Lead bismuth oxybromide (PbBiO₂Br) has a 2.47 eV bandgap.

For SrBi₂O₆, the bandgap is about 1.93 eV.

The bandgap of La0.92Bi1.08S3 is approximately 0.98 eV.

KBiS₂ (alloy) is known to have a bandgap of approximately 1.23 eV.